NaSc(SeO3)2 is an insulator with a band gap of 5.5 eV.

The accepted value for the band gap of K2Na2Sn3S8 is 2.38 eV.

NaYbO2 (E_g = 4.5 eV) is a wide-gap material.

NaInO2 has a band gap of about 3.9 eV.

What is the band gap of Na2Zn2S3? It is approximately 3.6 eV.

Take the band gap of Na2IrO3 to be 0.42 eV.

The conduction band of Na6Pb3(PS4)4 lies 2.7 eV above its valence band.

The conduction band of Si2Al4O4N4 lies 5.0 eV above its valence band.

The conduction band of C28H20F4N6 lies 0.81 eV above its valence band.

Li0.1Zn0.9Ge1.1Ga0.9N3 possesses a band gap of 3.1 eV.